Experimental results

Cu2P2U (P-3m1, of the U moments, for U) by measurement -> magnetic order ferromagnetic
Fe3Al (Fm-3m, by magnetisation measurements, on an arc-melted bulk alloy) by measurement -> magnetic order ferromagnetic
MnPt5As (P4/mmm, powder, tetragonal MgPt5As-type) by measurement -> magnetic order ferromagnetic
LaCo9Si4 (I4/mcm, at 2 K, from magnetisation curves, on a polycrystal) by measurement -> magnetic order none
Sr3NiIrO6 (R-3c, with k = (0, 0, 1), at 2 K, by neutron diffraction, on a powder) by measurement -> magnetic order antiferromagnetic
DySi2Au2 (I4/mmm, by magnetic measurements) by measurement -> magnetic order antiferromagnetic
YbAl3 (Pm-3m, on a single crystal) by measurement -> magnetic order none
Ca2CoSi2O7 (P-421m, melilite (averaged tetragonal structure), 3.5 K) by measurement -> magnetic order antiferromagnetic